AuTl2 is metallic, so its bandgap is 0 eV.

It takes around 1.95 eV to lift an electron across the bandgap of RbPAuSe3.

AuTeI (Eg = 0.9 eV) is a semiconductor.

Yb3In3Ge2Au has no bandgap: it is a metal.

K2Au2SnS4 (Eg = 2.78 eV) is a semiconductor.

Rb2Au2Cd2S4 has a 2.81 eV bandgap.